Measured properties

EuPd2As2 (I4/mmm, in the basal plane, from the magnetic susceptibility, on a single crystal) | lab-measured | Curie-Weiss temperature -28.1 K
USb2 (P4/nmm, from the magnetic susceptibility) | lab-measured | Curie-Weiss temperature 18 K
Ta2CrO6 (P21/c, from the magnetic susceptibility, on a powder) | lab-measured | Curie-Weiss temperature -30 K
RbFe2F6 (Pnma, from the magnetic susceptibility, on a powder) | lab-measured | Curie-Weiss temperature -272 K
EuZn2As2 (P-3m1, along c, from the magnetic susceptibility, on a single crystal) | lab-measured | Curie-Weiss temperature 25.1 K
Ce2RhSi3 (P-62c, from a fit above 100 K, from the magnetic susceptibility, on a polycrystal) | lab-measured | Curie-Weiss temperature -65 K
Sc2Mn2O7 (Fd-3m) | lab-measured | Curie-Weiss temperature 77 K
KRuO4 (I41/a, from the magnetic susceptibility, on a powder) | lab-measured | Curie-Weiss temperature -77 K
HoTaO4 (C2/c, fitted from 50 to 300 K, by magnetic susceptibility, on a polycrystal) | lab-measured | Curie-Weiss temperature -7.84 K
Ca3Co2O6 (R-3c, from the high-temperature magnetic susceptibility) | lab-measured | Curie-Weiss temperature 30 K
CoCr2O4 (Fd-3m, on a bulk sample) | lab-measured | Curie-Weiss temperature -600 K
TbCo2Ge2 (I4/mmm, give or take 5, from the magnetic susceptibility, on a single crystal, for Tb) | lab-measured | Curie-Weiss temperature -33 K